The band gap is 3.85 eV for Mg3(VO4)2, 0.15 eV for V4O7, 0 eV for OV3Zr3, 0 eV for V, 3.79 eV for YbVO4 and 3.21 eV for Lu0.5Pr0.5VO4.